Eg(KAg2PS4) = 2.92 eV. The band gap of KFe2As2 is 0 eV, as it is metallic. K6CdTe4 exhibits a band gap of 2.51 eV. KCeSiS4 possesses a band gap of approximately 2.68 eV.